LaRhSb is a metallic conductor, and has no forbidden gap.

Lanthanum oxide (La2O3) exhibits a forbidden gap of about 6.0 eV.

LaRh2 is a metallic conductor, and has no forbidden gap.

LaCuSb2 has a forbidden gap of 0 eV. It is a metal.